{"formula": "C11H5S2 (P21/c, 293 K)", "source": "measured", "unit cell": "11.4 Å³ per atom"}